Values from experiment

compound & method & magnetic order \\
\hline
CrO2 (P42/mnm) & experiment & ferromagnetic \\
UGa3 (Pm-3m, AuCu3-type cubic) & experiment & antiferromagnetic \\
CeAg2Ge2 (I4/mmm, by heat capacity, at low temperature) & experiment & antiferromagnetic \\
Sr3Fe2O5 (Immm, in a G-type pattern, by neutron diffraction, on a powder) & experiment & antiferromagnetic \\